Thallium monoiodide (TlI) is a semiconductor whose band gap is 2.8 eV.

TlMg is a metallic conductor, and has no band gap.

Dithallium tritelluride (Tl2Te3) possesses a band gap of around 0.7 eV.

Thallium(I) bromide is a semiconductor whose band gap is 2.68 eV.

PbTl2 is a metal ($E_g$ = 0 eV).

How wide is the band gap in TlTaS3? It's 0.78 eV.